| Crystal | $E_g$ (eV) |
|---|---|
| La3WO6Cl3 | 3.84 |
| Bi4MoWO12 | 2.59 |
| CsZr0.5W1.5O6 | 3.5 |
| RuW | 0 |